Zirconium disilicide (ZrSi₂) is a metal (Eg = 0 eV). The valence and conduction bands of Cu1.92Zn0.98Ge0.18Si0.85Se4 are separated by approximately 1.95 eV. BaFe₂Se₃ has a band gap of 0.25 eV. NaYbSe₂'s band gap is around 1.9 eV. The band gap is 2.63 eV in AgGaSiSe₄, against 1.18 eV in Ba2MnO2Ag1.86Se2.